Take the band gap of Cs3Bi2Br4.44I4.56 to be 2.13 eV. The accepted value for the band gap of AgBiSeO is 0.95 eV.